La0.75Y0.25 is a metal, with no band gap.

CuY is a metal, with no band gap.

Another example is yttrium orthotantalate, with a band gap of 5.1 eV.

Yttrium tetraboride (YB4) is a metal ($E_g$ = 0 eV).

Strontium yttrate (SrY2O4)'s band gap is around 6.1 eV.

Take the band gap of YVSe2O8 to be 2.7 eV.

$E_g$(Cu3YSe3) = 0.88 eV.

Yttrium nickel borocarbide is a metallic conductor, and has no band gap.

Y2Mo4O15 has a band gap of 3.5 eV.

Xenon exhibits a band gap of 9.3 eV.